Table 9. Band-gap energy of some solids
Material	Eg (eV)
gallium sesquisulfide (Ga2S3)	2.84
GaMo3	0
GaS0.37Se0.63	2.24
gallium nitride	3.4
lithium gallium nitride (Li3GaN2)	4.15
Rh2Ga9	0
Al0.8Ga0.2Sb	1.49
Cu0.645Ga0.615Ge0.38S2	2.28
calcium thiogallate (CaGa2S4)	4.2
In0.7Ga0.3As	0.58